BaMn2Sb2 has a 0.41 eV band gap. Cu2MnSnS4 is known to have a band gap of approximately 1.59 eV. It takes 1.5 eV to lift an electron across the band gap of Sm2Mn3Sb4S12. It takes 1.11 eV to lift an electron across the band gap of Li3SrMnN3. CaMnO3's band gap is approximately 1.55 eV. The accepted value for the band gap of MnCu2GeSe4 is 1.48 eV.